Measured properties

Ge (Fd-3m, at 35 K, on proton-irradiated, weakly n-type germanium, for Ge) by measurement -> positron lifetime in a vacancy 272 ps
SrTiO3 (Pm-3m, roughly, for a Ti vacancy, by the paper's assignment, by positron annihilation lifetime spectroscopy, on a single crystal, for Ti) by measurement -> positron lifetime in a vacancy 181 ps